Consider Cu0.8Ag0.2In5S8, which has a band gap of 1.34 eV. CuS2 is a metal, with no band gap.